The valence and conduction bands of In2O3(ZnO)3 are separated by around 2.6 eV.

It takes 0.89 eV to lift an electron across the band gap of In2Cu0.9AgTe4.

CuIn0.88Ga0.12Se2's band gap is about 1.02 eV.

What is the band gap of Ti2In5? It has none, as it is a metal.

CuGa0.75In0.25Se2 is a semiconductor with a band gap of about 1.46 eV.

How wide is the band gap in AgInS2 (chalcopyrite)? It's 1.9 eV.